LaBiSSeO is known to have a band gap of 0.5 eV. With a band gap of 4.13 eV, Li4GeS4 is a wide-gap material. Consider LaErS3, which has a band gap of 1.6 eV. CsCu5S3 is characterized by a band gap of approximately 1.41 eV.